SeCl (P21/c) was studied experimentally, and its unit cell equals 29.72 Å³ per atom.

PWO5 (Pnma) was studied experimentally, and its unit cell equals a = 5.289 Å, b = 12.339 Å, c = 13.032 Å, 15.19 Å³ per atom.